Bandgap
- NbN: 0 eV
- Nb5GaSn2: 0 eV
- Nb3O7F: 3.39 eV
- Lu3NbO7: 3.8 eV
- Sr5Nb4O15: 4.04 eV
- Nb0.78Ta0.22CuO3: 1.97 eV
- ScNb(PbO3)2: 3.2 eV
- FeNb2O6: 2.08 eV
- LiNbO3: 4.0 eV
- Nb0.6Ru0.4: 0 eV